For YbMo6Se8, the bandgap is zero.

Molybdenum ditelluride is characterized by a bandgap of 1.0 eV.

NiMoO4 (C2/m) has a bandgap of 2.2 eV.

The bandgap of BMo2 is 0 eV, as it is metallic.

It takes about 3.08 eV to lift an electron across the bandgap of AgLu(MoO4)2.

The bandgap of Mo6Se8 is 0 eV, as it is metallic.

Mo2Re is a metal (E_g = 0 eV).

What is the bandgap of Mo0.8Rh0.2? It has none, as it is a metal.

Take the bandgap of vanadyl molybdate (VMoO5) to be 1.6 eV.

Mo6S8Tb is a metal, with no bandgap.